Lead germanate (Pb5Ge3O11) has a bandgap of 3.2 eV. $E_g$(GST225) = 0.5 eV. Ho(FeGe)2 has no bandgap: it is a metal. $E_g$(Cu1.10Ga1.09Ge0.91S4) = 2.49 eV. KLaGeS4 possesses a bandgap of 3.4 eV. Na2Ga2GeS6 ($E_g$ = 3.29 eV) is a wide-gap material. Take the bandgap of Cu0.65Ga0.615Ge0.375S2 to be 2.36 eV. Sr2MnGe2OS6 has a 3.2 eV bandgap. Ag8GeS6 possesses a bandgap of 1.39 eV. GeRh is metallic, so its bandgap is 0 eV.